IrI3 has a 1.49 eV band gap. Ce3I(SiS4)2 has a 2.92 eV band gap.